Band-gap energy
- Ba₅In₄Te₄S₇: 2.13 eV
- CuTe₂Cl: 1.2 eV
- tantalum tetratelluride (TaTe₄): 0 eV
- calcium telluride (CaTe): 4.1 eV
- ytterbium telluride (YbTe): 1.8 eV
- dicerium tritelluride (Ce₂Te₃): 1.2 eV